| Compound | Bandgap (eV) |
|---|---|
| Cs₂ZnGe₃Te₈ | 1.07 |
| Sm(FeGe)₂ | 0 |
| GeIrTi | 0 |
| Cu2GeS0.6Se2.4 | 1.07 |